Experimental results

| composition | value [meV], measured |
|---|---|
| InP (F-43m): Approximate ionisation energy of the shallow Ge donor in InP (depth of the level below the conduction band minimum; one value quoted for Si, S, Sn and Ge donors alike) | 7.65 |
| GaP (F-43m): Ionisation energy of the isolated Se donor on a P site in GaP: depth of its ground level below the conduction band minimum (positive means inside the gap), at dilute doping and liquid-helium temperature | 102 |
| Ga2O3 (C2/m): Depth of the shallow Zr donor level below the conduction band edge in as-grown Zr-doped beta-Ga2O3, at a donor concentration of 5e17 per cm3 | 15 |
| La2NiO4 (Cmce, film, 12 nm, 16 K): Nearest-neighbour Ni-Ni exchange J1 (S = 1, each pair counted once, positive is antiferromagnetic) under nominal -0.2% compressive biaxial strain in the NiO2 plane (on NdGaO3, a = 3.859 Å against the source's bulk 3.868 Å); J1 rises with compression | 30.75 |
| TiO2 (I41/amd): Approximate shift of the optical band edge of anatase on going from ambient pressure to 3.9 GPa hydrostatic pressure (positive means a shift to higher energy) | 50 |
| GaAs (P63mc, nanostructure): Separation of the heavy-hole and light-hole photoluminescence peaks of a wurtzite GaAs nanowire at the greatest uniaxial (not biaxial) tension along c, about 2% strain as inferred from a k·p fit, up from 93 meV unstrained, at room temperature | 110 |
| Si (Fd-3m): Depth of the second acceptor level (-/2-) of the Cd double acceptor below the conduction band edge in Cd-doped Si | 450 |
| GaP (F-43m): Ionisation energy of the Si donor (Si on a Ga site) in GaP from photoconductivity: depth of its ground level below the conduction-band minimum, positive into the gap, at liquid-helium temperature | 78 |
| SiC (P63mc, 6-layer polytype): Photon energy of the lowest sharp sub-gap luminescence line of niobium in 6H-SiC with about 3e16 Nb per cm3, at low temperature; assigned to an exciton bound to Nb on a Si site paired with a carbon vacancy, not to isolated substitutional Nb | 1360.6 |
| WSe2 (P63/mmc, film, 1 layer, 295 K): Redshift (positive = lower energy) of the room-temperature photoluminescence peak (optical gap) of monolayer WSe2 doped with 0.6% V on W sites, from 1.65 eV in the undoped monolayer | 40 |
| CdTe (F-43m, 5 K): Ionisation energy of the substitutional iodine donor on a Te site in CdTe, i.e. depth of its level below the conduction-band minimum (positive = inside the gap), at about 1e17 electrons per cm3, from the donor emission line at 5 K | 14 |
| Ba(MnAs)2 (I4/mmm, powder, 8 K): Exchange constant times Mn spin, S·Jc, between Mn neighbours in adjacent planes along c, in the G-type antiferromagnetic state (Heisenberg energy J Si·Sj per pair; positive favours antiparallel spins) | 3 |